The bandgap is 0 eV for CaHg5, 0 eV for HgMg, 0.9 eV for Cu2HgSnS4 and 2.53 eV for Hg4BiSe2Cl5.